The valence and conduction bands of strontium monoaluminate (SrAl2O4) are separated by approximately 6.5 eV. How wide is the energy gap in strontium nickel tungstate (Sr2NiWO6)? It's 3.17 eV. Eg(strontium hafnium oxide (SrHfO3)) = 6.1 eV. SrCdSnSe4 is a semiconductor whose energy gap is about 1.54 eV.